Laboratory data

## GdV2BiO8 (I41/amd, diffuse reflectance)
Lab-measured results
band gap: 2.6 eV

## FeSi2 (Cmce, beta (orthorhombic), optical transmission, 70 K)
Lab-measured results
band gap: 0.81 eV

## Si0.046Ge0.945Sn0.009 (Fd-3m, diamond-type random alloy, photoluminescence, 293 K)
Lab-measured results
band gap: 0.7 eV

## CsPbBr1.8Cl1.2 (Pnma, diffuse reflectance)
Lab-measured results
band gap: 2.53 eV

## ZnSnP2 (I-42d, chalcopyrite)
Lab-measured results
band gap: 1.6 eV

## LiNb0.11Ta0.89O3 (R3c, optical absorption edge)
Lab-measured results
band gap: 4.01 eV

## CuNi(CN)4 (Cmcm, powder, diffuse reflectance edge (Kubelka-Munk))
Lab-measured results
band gap: 2.7 eV

## HfS1.2Se0.8 (P-3m1, CdI2-type layered hexagonal, optical absorption, 300 K)
Lab-measured results
band gap: 1.66 eV

## Fe2O3 (R-3c, powder, hematite (alpha), UV-vis diffuse reflectance)
Lab-measured results
band gap: 2.03 eV

## NaIn0.9Fe0.1O2 (R-3m, rhombohedral delafossite, diffuse reflectance spectroscopy (Kubelka-Munk))
Lab-measured results
band gap: 2.8 eV

## PbI2 (P63mc, nanostructure, 27 nm, band-edge photoluminescence peak wavelength)
Lab-measured results
band gap: 2.44 eV

## CdP2 (P43212, 293 K)
Lab-measured results
band gap: 2.02 eV

## Tl2Cu2SnS4 (Ibam, powder)
Lab-measured results
band gap: 1.4 eV

## Ga2O3 (C2/m, monoclinic beta, polarised optical transmission, along c)
Lab-measured results
band gap: 4.59 eV

## PtSe2 (P-3m1, few layer, 2 layers, 1T bilayer, scanning tunneling spectroscopy)
Lab-measured results
band gap: 0.62 eV

## PdSeS (Pbca)
Lab-measured results
band gap: 0.65 eV